GaNb4S8 exhibits an energy gap of 0.13 eV.

Another example is Ag2ZnSiS4, with an energy gap of approximately 3.28 eV.

CeErS3 is a semiconductor. Its energy gap is 1.3 eV.

Take the energy gap of GeS0.39Se0.61 to be 1.33 eV.